In the laboratory, Pb0.995Cr0.005Se (Fm-3m) shows a unit cell of a = 6.122 Å.
In the laboratory, C32H22O2 (P21/c, 100 K) shows a unit cell of b = 7.482 Å.
In the laboratory, C16H14Ni3O12 (P-1, 298 K) shows a unit cell of 9.24 Å³ per atom.
According to lab measurements, AlVMoO7 (Pnma, 293 K) has a unit cell of a = 12.731 Å, b = 5.376 Å, c = 8.164 Å, 13.97 Å³ per atom.